Experimental results

formula	value (experimental) [emu/cm3]
Mn2Sn (P63/mmc, polycrystal, 100 K): Net magnetization of ferro- or ferrimagnetic Mn2Sn at 100 K in 30 kOe (not fully saturated; density taken as 8.17 g/cm3), melt-spun ribbon as quenched	302